compound, source, value [eV]
"CdSe (P63mc): Exciton deformation potential C1 of wurtzite CdSe: the energy shift shared by the A, B and C excitons per unit strain along [0001], with in-plane strain held fixed. Tensile strain is positive, so a negative value lowers the energy under tension. It is only one part of the gap's slope: the lowest (A) exciton shifts by C1 + C3 per unit [0001] strain", measured, -0.76
"CdO (Fm-3m, film): Widest optical gap reached on Sc doping of CdO films, in a series measured from 0 to 6.4 at.% Sc; it rises from 2.7 eV undoped by Burstein-Moss band filling (the text does not say which Sc content gives the maximum)", measured, 3.4